composition, source, superconducting temperature [K]
LuNi2B2C (I4/mmm), measured, 16.6
B4NdRh4 (P42/nmc), measured, 5.36